| Compound | Forbidden gap (eV) |
|---|---|
| MgAgSb | 0.16 |
| Ag₅SbS₄ | 1.6 |
| Cd(SbO₃)₂ | 3.48 |
| CuPb₁₃Sb₇S₂₄ | 1.44 |
| Mn(SbO₂)₂ | 2.65 |
| TlSbP₂S₆ | 2.34 |
| Cs₃Sb₂Cl₉ | 3.0 |
| KHgSb | 0.2 |
| ScNiSb | 0.38 |
| CeSb₂ | 0 |